Measured properties

As measured, Fe1.03Te0.65Se0.35 (P4/nmm) is found to have a unit cell of c = 6.087 Å.
As measured, InTe (I4/mcm) is found to have a unit cell of a = 8.444 Å, c = 7.136 Å.
FeH12PtCl6O6 (R-3, 293 K) was studied experimentally, and its unit cell equals a = 10.485 Å, c = 10.901 Å, 13.31 Å³ per atom.
As measured, BaYbSi2Al2O2N5 (P63mc, powder, SrYb[Si4N7] type, Si/Al and O/N substituted) is found to have a unit cell of a = 6.083 Å, c = 9.904 Å.